Band-gap energy
- PuC: 0 eV
- Rb₃Na(MoO₄)₂: 4.84 eV
- RbEuAsS₃: 2.0 eV
- RbPb₂Cl₅: 4.83 eV
- Rb₂Sn₂S₈: 2.16 eV
- RbCdCO₃F: 5.35 eV
- RbOs₂O₆: 0 eV
- RbTb₂CuSe₄: 1.62 eV
- Rb₃AuP₂Se₈: 2.22 eV
- Rb: 0 eV